Ni2SiO4 (Fd-3m, 296 K) by measurement -> unit cell a = 8.044 Å
CaZrO3 (Pm-3m) by measurement -> unit cell a = 3.99 Å, 12.70 Å³ per atom
CsGaS2 (C2/c, monoclinic TlGaSe2 type, layered, 293 K) by measurement -> unit cell a = 10.572 Å, b = 10.571 Å, c = 16.085 Å
CoTe2 (P-3m1) by measurement -> unit cell a = 3.791 Å, c = 5.417 Å